Rubidium germanium trichloride (RbGeCl3) is a wide-gap material whose band gap is about 3.9 eV.

For CsAgCl2, E_g = 4.17 eV.

The accepted value for the band gap of Cs2PbI2Cl2 is around 3.04 eV.

Cs2SnCl4.25Br1.75 is a wide-gap material whose band gap is 3.77 eV.

Cobalt chloride (E_g = 3.35 eV) is a wide-gap material.

The band gap in BiSbYO4Cl amounts to 2.35 eV.

CsBa2GeS4Cl has a band gap of 3.33 eV.

With a band gap of around 1.2 eV, CuTe2Cl is a semiconductor.

The accepted value for the band gap of samarium oxychloride is about 4.74 eV.

Another example is Pr3WO6Cl3, with a band gap of about 3.34 eV.